The energy gap in SrTmCuS3 amounts to 2.57 eV.

It takes 2.8 eV to lift an electron across the energy gap of Ba3Sc1.5In0.5O5Cu2S2.

RbCuTeS3 is a semiconductor with an energy gap of 1.95 eV.

Sr2GaO3CuSe is known to have an energy gap of about 1.86 eV.